PrLuSe3 exhibits a band gap of 1.56 eV. What is the band gap of lutetium (Lu)? It has none, as it is a metal. The band gap in LLF amounts to about 11.0 eV. LuRh5 is a metallic conductor, and has no band gap.